Table 4. Band gap of some solids
Material	Eg (eV)
Cs3Bi2I6Cl3	2.07
(NH4)2PtI6	1.36
Sn2SbS1.5Se0.5I3	1.55
BiI3	1.7